Measurements on Ti0.0833Hf0.0833Ta0.0833Nb0.75 (Im-3m, McMillan) yield an electron–phonon coupling constant of 0.84.

By experiment, one obtains for ScPd2Sn (Fm-3m, polycrystal, McMillan) an electron–phonon coupling constant of 0.52.

By experiment, one obtains for Zr4Rh2O (Fd-3m, ceramic, cubic eta-carbide type, McMillan) an electron–phonon coupling constant of 0.61.

Measurements on TiGeIr (Pnma, polycrystal, McMillan) yield an electron–phonon coupling constant of 0.48.

By experiment, one obtains for TaPbSe2 (P-6m2, McMillan) an electron–phonon coupling constant of 0.74.

By experiment, one obtains for LiGa2Rh (Fm-3m, polycrystal, McMillan) an electron–phonon coupling constant of 0.52.

By experiment, one obtains for LaIrP (I41md, McMillan) an electron–phonon coupling constant of 0.67.

By experiment, one obtains for LaPtSi (I41md, polycrystal, McMillan) an electron–phonon coupling constant of 0.61.

By experiment, one obtains for NbV (Im-3m, McMillan) an electron–phonon coupling constant of 0.62.

By experiment, one obtains for BaGe3 (P63/mmc, polycrystal, McMillan) an electron–phonon coupling constant of 0.71.

By experiment, one obtains for LaPdSi3 (I4mm, polycrystal, McMillan) an electron–phonon coupling constant of 0.51.

Measurements on HfRe2 (P63/mmc, McMillan) yield an electron–phonon coupling constant of 0.67.

By experiment, one obtains for Ti3Sb (Pm-3n, polycrystal, McMillan) an electron–phonon coupling constant of 0.74.

By experiment, one obtains for SrAl0.8Ga0.2Ge (P-6m2, McMillan) an electron–phonon coupling constant of 0.62.

Measurements on HfNbTi (Im-3m, McMillan) yield an electron–phonon coupling constant of 0.829.

By experiment, one obtains for ZrGeIr (Pnma, polycrystal, McMillan) an electron–phonon coupling constant of 0.51.

Measurements on Mo0.9Re0.1 (Im-3m, McMillan) yield an electron–phonon coupling constant of 0.508.

By experiment, one obtains for LaSnRh (P-62m, McMillan) an electron–phonon coupling constant of 0.57.

Measurements on NiBi3 (Pnma, McMillan) yield an electron–phonon coupling constant of 0.91.

By experiment, one obtains for CaPd2P2 (I4/mmm, McMillan) an electron–phonon coupling constant of 0.46.

Measurements on TaSe2 (P63/mmc, McMillan) yield an electron–phonon coupling constant of 0.39.

By experiment, one obtains for SrGaGe (P6/mmm, McMillan) an electron–phonon coupling constant of 0.53.

By experiment, one obtains for TaIr2B2 (Cc, polycrystal, McMillan) an electron–phonon coupling constant of 0.7.

Measurements on Sn0.825In0.175Te (Fm-3m, McMillan) yield an electron–phonon coupling constant of 0.6139.

Measurements on Nb0.8Ta0.2 (Im-3m, McMillan) yield an electron–phonon coupling constant of 0.77.

Measurements on ZrPd2In (Fm-3m, polycrystal, McMillan) yield an electron–phonon coupling constant of 0.55.

By experiment, one obtains for Ti4Ir2O (Fd-3m, ceramic, eta-carbide type, McMillan) an electron–phonon coupling constant of 0.61.

Measurements on Zr2Ni0.6Fe0.4 (I4/mcm, McMillan) yield an electron–phonon coupling constant of 0.57.

Measurements on LaO (Fm-3m, polycrystal, McMillan) yield an electron–phonon coupling constant of 0.68.

Measurements on La(GaPd)2 (Cmme, McMillan) yield an electron–phonon coupling constant of 0.57.

Measurements on In2Bi (P63/mmc, tunnelling) yield an electron–phonon coupling constant of 1.4.

By experiment, one obtains for SrIr2 (Fd-3m, McMillan) an electron–phonon coupling constant of 0.84.